Ce5Rh4 is metallic, so its band gap is 0 eV. PuRh2 has no band gap: it is a metal.